AlGe₂ is a metallic conductor, and has no forbidden gap.

For UAl₃, the forbidden gap is zero.

What is the forbidden gap of CeAl₃? It has none, as it is a metal.

Nb₂AlC is a metal (E_g = 0 eV).

MgAl is a metallic conductor, and has no forbidden gap.

Al0.44In0.56P is a semiconductor with a forbidden gap of about 2.33 eV.